LaTmS3
Forbidden gap: 1.6 eV

TmMo6Se8
Forbidden gap: 0 eV

UGe3
Forbidden gap: 0 eV

URh2Ge2
Forbidden gap: 0 eV